Pb0.4Ca0.3Sr0.3MoO4 possesses a forbidden gap of 3.4 eV.

For SrB6, $E_g$ = 1.0 eV.

SrAlGe has no forbidden gap: it is a metal.

Sr3Al2O6's forbidden gap is approximately 6.3 eV.

Sr1.3Pb0.7GeSe4 is a semiconductor whose forbidden gap is 1.65 eV.

The valence and conduction bands of Sr2Ti0.6Mn0.4O4 are separated by 1.8 eV.